The band gap in CdCr2Se4 amounts to approximately 1.3 eV.

Li2ZnSnSe4 has a wider band gap (2.0 eV) than LiAsSe2 (1.06 eV).

Cu3SbSe3 exhibits a band gap of around 0.95 eV.

Take the band gap of BiSeBr to be 1.5 eV.

SrCdSnSe4 (E_g = 1.54 eV) is a semiconductor.